Experimental results

formula & method & unit cell \\
\hline
CaCo2Si2 (I4/mmm) & experiment & a = 3.92 Å, c = 9.92 Å \\